Table 7. Band gap of some solids
Material	E_g (eV)
DyV2BiO8	2.66
V2O3	0.6
VH0.5	0
VB	0
BiMnVO5	1.8
V	0
Cu2V2O7	2.2
OV3Zr3	0
CsVO3	3.1
Zn3V2TeO10	2.96